RbPb2Br5 is a wide-gap material with a bandgap of 3.51 eV.

For Bi2Rb, the bandgap is zero.